The band gap of NdSe is 0 eV, as it is metallic. TlSbSe₂ exhibits a band gap of approximately 0.82 eV. EuErCuSe₃ is characterized by a band gap of 1.79 eV. BaFe₂Se₃ exhibits a band gap of 0.25 eV. Sn₄Se₃S is a semiconductor with a band gap of 0.94 eV. CsHgYSe₃ is known to have a band gap of around 2.54 eV. Sr₃Sc₂Ag₂Se₂O₅ possesses a band gap of 2.4 eV. GeS0.79Se0.21 and Sc₂Se₃ have band gaps of 1.49 and 2.13 eV, respectively. Ba₃SnSb₂Se₈ has a 0.97 eV band gap.